For Ce₃In, the band gap is zero. Another example is Cu0.55Ag0.4InTe2, with a band gap of 0.89 eV. Ga0.938In0.062As0.059Sb0.941 is a semiconductor with a band gap of about 0.64 eV. Indium(III) oxide (In₂O₃) is a semiconductor. Its band gap is 2.8 eV. Pt₃In₂ is a metal (Eg = 0 eV). What is the band gap of Al0.9In1.1Se3? It is approximately 2.3 eV.